CeRh2As2 is a metal (E_g = 0 eV). CeAu2Si2 is a metal, with no gap.